The conduction band of ScCuCa0.05O2 lies about 3.93 eV above its valence band. How wide is the band gap in Li₃VO₄? It's about 3.87 eV. With a band gap of around 3.0 eV, CdSnO₃ is a semiconductor. SmTaO₄ possesses a band gap of 3.68 eV. CsMg0.25W1.75O6 exhibits a band gap of approximately 3.5 eV. Co0.6Zn0.4Fe2O4 is a semiconductor. Its band gap is 1.32 eV.